Pb0.91Ge0.09Se's energy gap is about 0.28 eV. With an energy gap of 0.9 eV, AgAsSe₂ is a semiconductor. For In₄Se₃, the energy gap is around 0.65 eV. Consider Ag₂ZrF₂(SeO₃)₂, which has an energy gap of about 3.12 eV.